compound	lanthanide valence (measured)
EuNi5As3 (Cmcm, roughly, at 10 K, by x-ray absorption spectroscopy)	2
YbAlB4 (Cmmm, at 2 K, by x-ray emission spectroscopy, on a single crystal)	2.78
YbPd (Pm-3m, at 300 K, by resonant x-ray emission spectroscopy)	2.87
EuZn2Sb2 (P-3m1, down to 4.2 K, by Mössbauer spectroscopy)	2
EuPd2Si2 (I4/mmm, roughly, below 150 K)	2.8